E_g(NaLiZnS₂) = 3.41 eV.

The conduction band of Li₂ZnSnSe₄ lies 2.0 eV above its valence band.

ZnGeGaN₃ has a 3.03 eV band gap.

Zn₃In₂S₆ is a semiconductor whose band gap is approximately 2.81 eV.